| Compound | Band-gap energy (eV) |
|---|---|
| Na₂GeSe₃ | 2.6 |
| stannous selenide | 0.9 |
| PrMo₆Se₈ | 0 |
| BaZn(SeO₃)₂ | 3.8 |
| copper tantalum selenide | 2.35 |
| Ba₂AsSbSe₅ | 1.43 |
| cadmium(II) selenide | 1.74 |
| CuBiSeCl₂ | 1.33 |
| ZnLa₂Se₄ | 1.86 |
| K₃Rb₃Zn₄Sn₃Se₁₃ | 2.6 |